Going from Cu₂Ga₄Te₇ to CuSbPbS1.5Se1.5, the bandgap rises from 1.04 eV to 1.06 eV.